copper cadmium germanium selenide
Band-gap energy: 1.2 eV

NdCuTeO
Band-gap energy: 2.26 eV